Some typical values of the band gap are 0.47 eV for NaSbTe2, 0 eV for BaFe4Sb12, 3.26 eV for SbO2 and 0.7 eV for Sr3AlSb3.